How wide is the gap in CaCe₂S₄? It's 2.15 eV.

For cadmium thioaluminate (CdAl₂S₄), E_g = 4.2 eV.

SrCdSnS₄ is known to have a gap of 2.05 eV.

Take the gap of ditin trisulfide to be 1.1 eV.